| composition | unit cell, experimental |
|---|---|
| C6H7BrN (P-1, 298 K) | 11.08 Å³ per atom |
| SmGe2Ru2 (I4/mmm) | a = 4.229 Å, c = 9.933 Å, 17.76 Å³ per atom |
| CeSi2Au2 (I4/mmm) | a = 4.326 Å, c = 10.24 Å, 19.16 Å³ per atom |
| DyCuAs2 (P4/nmm, 295 K) | a = 3.884 Å, c = 9.847 Å, 18.57 Å³ per atom |
| SmHSO5 (P21/c, 100 K) | 11.08 Å³ per atom |
| Eu2Si3Pd (P6/mmm) | a = 8.319 Å, c = 4.359 Å, 21.77 Å³ per atom |
| NiO (R-3m, powder, trigonally distorted rock salt, hexagonal setting) | a = 2.956 Å, c = 7.228 Å |
| EuAuAs (P63/mmc) | a = 4.445 Å, c = 8.285 Å |
| Cu2ZnSnSe4 (I-4, polycrystal) | a = 5.69 Å |
| TmSb2O4Cl (P4212) | c = 8.786 Å |
| CeIr2B2 (Fddd, powder, CaRh2B2-type orthorhombic, 300 K) | a = 10.648 Å, b = 9.38 Å, c = 6.022 Å |
| H8WS4N2 (Pnma, 150 K) | a = 9.605 Å, b = 6.986 Å, c = 12.256 Å, 13.71 Å³ per atom |
| YbIr (Pm-3m) | a = 3.346 Å, 18.73 Å³ per atom |
| Tl2TeBr6 (P4/mnc) | a = 7.468 Å, c = 10.682 Å, 33.10 Å³ per atom |
| C2H2N (P21, 120 K) | 9.94 Å³ per atom |
| CeInS2O (P4/nmm, 150 K) | a = 3.979 Å, c = 12.676 Å, 20.07 Å³ per atom |